Measured properties

Q: What standard entropy has been measured for NaAlCO3(OH)2 (Imma, 298.15 K)?
A: 132 J/(mol K).

Task: give the experimental result for CaSO6H4 (C2/c, 298.15 K).
Answer: standard entropy 193.8 J/(mol K)